| Compound | Eg (eV) |
|---|---|
| Cs2AgBr2I | 3.53 |
| Cs2SnBr4.25Cl1.75 | 3.33 |
| GdBrH2 | 2.66 |
| LiBr | 7.6 |